Table 2. Band gap of some solids
Material	Eg (eV)
Zr₄Pd₂O	0
YPd₃	0
PdS₂	0.7
PdTl₂	0